PrNi2B2C has no gap: it is a metal.

Terbium dodecaboride has a gap of 0 eV. It is a metal.

Vanadium diboride (VB2) has a gap of 0 eV. It is a metal.

What is the gap of Rh7B3? It has none, as it is a metal.